| Compound | Bandgap (eV) |
|---|---|
| CuBiSeCl2 | 1.33 |
| CaPd2Bi2 | 0 |
| La0.92Bi1.08S3 | 0.98 |
| BiI0.3Br0.7 | 0.2 |
| BiSCl | 1.89 |
| BiOF | 3.6 |